BaOs4P12 is a metallic conductor, and has no band gap.

What is the band gap of EuNi2P4? It has none, as it is a metal.